Laboratory data

Q: What ionisation energy has been measured for Li2MnO3 (C2/m, film)?
A: 6.34 eV.

Q: What ionisation energy has been measured for CdS (P63mc)?
A: 7.26 eV.

Task: give the experimental result for CsSnI3 (Pnma, film, orthorhombic perovskite).
Answer: ionisation energy 5.69 eV